Table 2. Bandgap of some solids
Material	Eg (eV)
HfB	0
Cd₄HgTe₅	1.05
Cs₂HgSe₂	2.9
HgBr₂	3.6
Hg0.8Cd0.2Te	0.17
Cd0.277Hg0.723Te	0.2